LaFS0.81Se0.19 and LaSO have energy gaps of 2.53 and 2.56 eV, respectively. GaLa3 is a metal, with no energy gap. For La2Sb, the energy gap is zero. LaPd2Sb2 has an energy gap of 0 eV. It is a metal. LaGaS2O has a 3.0 eV energy gap.